Ga0.997B0.003Se possesses a band gap of about 1.96 eV. Silver thiogallate has a wider band gap (2.7 eV) than ZnGa₆Pb₅S₁₅ (2.32 eV). The accepted value for the band gap of In0.99Ga0.01As is 0.41 eV.